As measured, C8H7Cl4N2O2 (P21/m, 100 K) is found to have a unit cell of 11.99 Å³ per atom.

As measured, Tl2HgSnTe4 (I-42m) is found to have a unit cell of c = 7.157 Å.

Th0.6Y0.4 (Fm-3m) was studied experimentally, and its unit cell equals a = 5.085 Å.

As measured, ZrSiPt (Pnma, 295 K) is found to have a unit cell of a = 6.597 Å, b = 3.902 Å, c = 7.54 Å, 16.17 Å³ per atom.

As measured, Li2Te2O5 (P21/c) is found to have a unit cell of 13.79 Å³ per atom.

As measured, Sc0.998Mn0.002TaO4 (P2/c) is found to have a unit cell of a = 4.806 Å, b = 5.672 Å, c = 5.115 Å.

CrHO2 (Pnma, powder) was studied experimentally, and its unit cell equals a = 9.86 Å.

As measured, Fe3C (Pnma, 280 K) is found to have a unit cell of a = 5.084 Å, b = 6.755 Å, c = 4.516 Å, 9.69 Å³ per atom.